Reported measurements

- CuGaSe2 (I-42d, nanostructure): unit cell (measured) a = 5.604 Å
- Cs3Bi2Br9 (C2/c): unit cell (measured) 37.68 Å³ per atom